The accepted value for the band gap of FeGa2.724Al0.276 is approximately 0.42 eV.

CdAlInS4 (Eg = 3.2 eV) is a wide-gap material.

The band gap of Ce3Al11 is 0 eV, as it is metallic.

BaAl2S4 has a band gap of about 4.1 eV.

LaAlGe is a metallic conductor, and has no band gap.

Li3AlP2 (Eg = 2.75 eV) is a semiconductor.

Cr2AlC has a band gap of 0 eV. It is a metal.

CePd5Al2 has a band gap of 0 eV. It is a metal.

AlNb2 is a metallic conductor, and has no band gap.

AlP (Eg = 2.45 eV) is a semiconductor.